IrV2 has a band gap of 0 eV. It is a metal. What is the band gap of Ba3(VO4)2? It is 3.8 eV. MnV2O6 is a semiconductor whose band gap is about 1.31 eV. V3Ga is a metal (E_g = 0 eV). Sr3V2O8 possesses a band gap of approximately 3.75 eV. V3Sb has no band gap: it is a metal.